The valence and conduction bands of GaSe0.7Te0.3 are separated by approximately 1.79 eV.

It takes 0.7 eV to lift an electron across the bandgap of GaSb.